For MoWC₂, the bandgap is zero. Mo₃Ru is metallic, so its bandgap is 0 eV. Going from Mo₄Ru₂Se₈ to Zn₂Mo₃O₈, the bandgap rises from 1.3 eV to 1.9 eV. The bandgap of Mo₂Re is 0 eV, as it is metallic. The valence and conduction bands of Ca0.95Mn0.05MoO4 are separated by approximately 3.76 eV. Be₂₂Mo is a metallic conductor, and has no bandgap. KMo₆S₈ is a metal, with no bandgap. What is the bandgap of BMo₂? It has none, as it is a metal. What is the bandgap of Li₂CuMo₂O₈? It is about 1.54 eV.